Bandgap
- PuCoGa5: 0 eV
- Dy3GaS6: 2.8 eV